How wide is the forbidden gap in gadolinium sesquichloride (Gd2Cl3)? It's around 0.85 eV.

Tungsten(VI) dichloride dioxide (WO2Cl2) (Eg = 2.8 eV) is a semiconductor.

Eg(Sr3Fe2Cl2O5) = 2.2 eV.

The accepted value for the forbidden gap of bismuth thiochloride (BiSCl) is 1.89 eV.

With a forbidden gap of 2.8 eV, Bi3O4Cl is a semiconductor.

Cs3Sb0.26Bi1.74Cl9 has a forbidden gap of 2.95 eV.